Some typical values of the band gap are 0.4 eV for Yb(MnSb)₂, 0.56 eV for Ga0.832In0.168As0.134Sb0.866, 1.39 eV for Pb₁₀Ag₃Sb₁₁S₂₈, 0.1 eV for PtSb₂, 0 eV for PrOs₄Sb₁₂, 0.4 eV for ZnSnSb₂, 0.58 eV for Ga0.878In0.122As0.113Sb0.887, 2.05 eV for Cs(SbS₂)₂, 0 eV for Cu₂Sb and 1.35 eV for InSb₂Se₄Br.